KC6 is a metal, with no energy gap. The conduction band of NiC2(SN)2 lies approximately 2.5 eV above its valence band. Eg(SnC2(SN)2) = 3.37 eV. C14H8S2 exhibits an energy gap of 3.25 eV. Lanthanum carbide (LaC2) is a metal, with no energy gap. Na2Ca2(CO3)3 is known to have an energy gap of 6.05 eV. What is the energy gap of Rb2HC3N3O3? It is about 4.96 eV. For C2ReW, the energy gap is zero. Na2H3C3N3O4 (Eg = 5.06 eV) is an insulator. For ditantalum carbide (Ta2C), the energy gap is zero.